With an energy gap of about 1.4 eV, Pb₇Sb₈S₁₉ is a semiconductor.

Na₂KSb is a semiconductor with an energy gap of 1.0 eV.

CrSb is a metal, with no energy gap.

The energy gap in Mg3Sb1.5Bi0.5 amounts to 0.28 eV.